Sr2Sb2S3O2 is a semiconductor. Its band gap is around 2.44 eV.

The band gap of ZnPS3 is 3.4 eV.

BaScCuS3 has a wider band gap (2.06 eV) than Cu2CdGeS4 (2.05 eV).

The valence and conduction bands of La5Cu6O4S7 are separated by 2.0 eV.

BPS4 is known to have a band gap of about 3.3 eV.

The band gap of CsCdAuS2 is around 3.06 eV.

Pb2As2S5 has a band gap of 1.64 eV.

What is the band gap of RuS1.92? It is 1.29 eV.

$E_g$(CaS) = 4.4 eV.